Experimental results

| formula | refractive index, experimental |
|---|---|
| ZnSiAs2 (I-42d, at 1000 nm, along c) | 3.3928 |